CaMgZnN2
Forbidden gap: 2.45 eV

MgY2S4
Forbidden gap: 2.38 eV